Table 8. Gap of some solids
Material	Eg (eV)
Cd2Hg2Br2S2	2.41
ZnDy2S4	3.1
CaAl2S4	4.63
Er2S3	2.58
MgEr2S4	2.38
Co0.3333TiS2	0
Zn0.07Cd0.93S	2.5
CrAg(PS3)2	1.32
HfS0.51Se1.49	1.35
ScCuS2	2.05